The energy gap of C5H6ClN3O2 (2.87 eV) is narrower than that of RbPb2Cl2Br3 (3.62 eV).

CsSnBrCl2 and Pb2TiOF(SeO3)2Cl have energy gaps of 2.42 and 3.34 eV, respectively.

The accepted value for the energy gap of Cs2SnCl5.6Br0.4 is 3.87 eV.

The energy gap of cesium nonachlorodibismuthate is around 3.28 eV.